V5Al8 is metallic, so its band gap is 0 eV. Copper divanadate's band gap is around 2.2 eV. Eg(PbVO3Cl) = 2.25 eV. Vanadium aluminium carbide (V2AlC) is a metal (Eg = 0 eV).